Table 8. Gap of some solids
Material	E_g (eV)
BaBiSe3	0.9
GePb4Se5	0.35
Fe0.17ZrSe2	0.43
Pb2NbO2(SeO3)2Cl	3.67
SbSeBr	1.84
Nd4Se3O4	1.87
KTbSe4	1.65
SnS1.74Se0.26	1.92
PbSe0.5Te0.5	0.3
Cu2.05Mn0.98Sn0.99Se4	1.21